| Material | Eg (eV) |
|---|---|
| Sr5Ta4O15 | 4.75 |
| AgCNO | 4.0 |